The conduction band of Ce₃Cl(SiS₄)₂ lies 2.77 eV above its valence band.

The valence and conduction bands of Ge0.8Si0.2 are separated by 0.86 eV.

ScPdSi is metallic, so its band gap is 0 eV.

The band gap of calcium disilicide (CaSi₂) is 0 eV, as it is metallic.